ScPdSb
Band gap: 0.23 eV

Re₂₄Sc₅
Band gap: 0 eV

Sc₂O₃
Band gap: 6.0 eV

ScP
Band gap: 1.1 eV

ScRh₂
Band gap: 0 eV

RhSc
Band gap: 0 eV